Table 5. Band gap of some solids
Material	E_g (eV)
Ga0.995B0.005Se	1.96
Cs2Ga2S5	2.91
TlGaSnSe4	1.95
Ga2GeSnSe6	1.98
UGa2	0
gallium(III) phosphide	2.26
Y4GaSbS9	2.06
LiBa2GaS4	3.54
AuGa	0
In0.91Ga0.09As	0.47